formula & method & unit cell \\
\hline
Al0.8Sc0.2N (P63mc) & experiment & a = 3.26 Å, c = 4.91 Å \\
C12H16FeN2O8 (P-1, 293 K) & experiment & 9.07 Å³ per atom \\
Cu2CoGeSe4 (F222, 295 K) & experiment & a = 5.603 Å, b = 5.577 Å, c = 5.501 Å \\
Cs2LiScCl6 (R-3m) & experiment & a = 7.296 Å, c = 35.989 Å, 27.66 Å³ per atom \\
Sr4Bi3 (I-43d) & experiment & a = 10.101 Å, 36.81 Å³ per atom \\
BaMg2Sb2 (P-3m1) & experiment & a = 4.77 Å, c = 8.1 Å, 31.92 Å³ per atom \\
K6HgS4 (P63mc) & experiment & a = 9.98 Å, c = 7.64 Å, 29.95 Å³ per atom \\
Eu5Cd2Sb5O (Cmcm, 120 K) & experiment & a = 4.709 Å, b = 21.965 Å, c = 14.598 Å, 29.04 Å³ per atom \\
Ti0.876Fe1.914Mo0.21 (P63/mmc) & experiment & a = 4.8 Å, c = 7.88 Å \\
C2H5O2N (P21/c, 304 K) & experiment & 7.73 Å³ per atom \\
NaS (P-62m) & experiment & a = 7.629 Å, c = 5.394 Å \\
Ce9Sb5O5 (P4/n) & experiment & a = 10.297 Å, c = 9.228 Å, 25.75 Å³ per atom \\